## DyAlGe (Cmcm, down to 1.8 K, by magnetisation and heat capacity, on a single crystal)
Lab-measured results
magnetic order: antiferromagnetic

## PrFe4As12 (Im-3, filled skutterudite, LaFe4P12 type)
Lab-measured results
magnetic order: ferromagnetic

## CoSi2 (Fm-3m, down to 2 K, by SQUID magnetometry, on a polycrystal)
Lab-measured results
magnetic order: none

## GeLi2O5V (P4/nmm, in a columnar pattern)
Lab-measured results
magnetic order: antiferromagnetic

## MnS (Fm-3m, powder, rock salt, 20 K)
Lab-measured results
magnetic order: antiferromagnetic

## Fe3Sn2 (R-3m, rhombohedral layered kagome bilayer structure, 20 K)
Lab-measured results
magnetic order: ferromagnetic

## BaCu2Ge2O7 (Pnma, canted, with a weak ferromagnetic moment, down to 2 K, by SQUID magnetometry, on a polycrystal)
Lab-measured results
magnetic order: antiferromagnetic

## Mn3P (I-4, helical, at 7 K, by neutron diffraction, on a single crystal)
Lab-measured results
magnetic order: antiferromagnetic